Another example is BaMn2As2, with a gap of 0.86 eV. For BaZnSnSe4, E_g = 1.88 eV.